In2O3(ZnO)3 has a 2.6 eV gap.

The gap in K2Zn3Se4 amounts to 3.0 eV.

The gap of LaZn11 is 0 eV, as it is metallic.

Cu2ZnSn0.3Ge0.7S4 has a gap of 1.98 eV.